The forbidden gap is 0 eV for YHg3, 1.79 eV for In1.2Ga0.8HgSe4, 1.98 eV for BaHgSnSe4 and 1.57 eV for Tl2Hg3Se4.